Table 5. Band gap of some solids
Material	$E_g$ (eV)
Ba₂YInSe₅	2.31
PbBi₂Se₄	0.32
Hg₃AsSe₄I	2.13
stannic selenide (SnSe₂)	1.0
PrLuSe₃	1.56
CaFeSeO (Pnma)	1.83
AgFeSe₂	0.23
Li₂CdGeSe₄	2.5
molybdenum(IV) selenide (MoSe₂)	1.1
Cs₂MnP₂Se₆	2.19